Take the band gap of RuSe2 to be 0.9 eV.

Ba2InSbSe5 is a semiconductor. Its band gap is 1.92 eV.

Take the band gap of EuCu2SnSe4 to be 1.55 eV.

PbSe possesses a band gap of about 0.27 eV.